Zn2In2O5
Band gap: 2.9 eV

AgGaO2 (β)
Band gap: 2.18 eV

Fe(IO3)3
Band gap: 2.1 eV

InGaZn9O12
Band gap: 3.02 eV